RbBiGeS4's forbidden gap is around 2.23 eV.

Tantalum digermanide has no forbidden gap: it is a metal.

Na8Sn2(Ge2S6)2 has a forbidden gap of about 2.06 eV.

SrIr4In2Ge4 possesses a forbidden gap of around 0.25 eV.